Measurements on YSe (Fm-3m, polycrystal) yield a melting point of 2390 K.
By experiment, one obtains for FeAl2O4 (Fd-3m) a melting point of 2053 K.